Sr2Sb2S3O2 ($E_g$ = 2.44 eV) is a semiconductor.

Ag5SbS4 possesses a band gap of approximately 1.6 eV.

With a band gap of 2.3 eV, SbI3 is a semiconductor.

Y2InSbO7 has a 2.62 eV band gap.

MgAgSb is a narrow-gap material with a band gap of 0.16 eV.

Cs3Sb2Br9 is a semiconductor whose band gap is 2.36 eV.